Consider Ag₃SI (β), which has a band gap of 1.11 eV. The accepted value for the band gap of Sc(IO₃)₃ is 4.52 eV. What is the band gap of Bi₂BrIO₂? It is about 1.86 eV. Rb₂Au₂I₆ is a semiconductor whose band gap is 1.11 eV.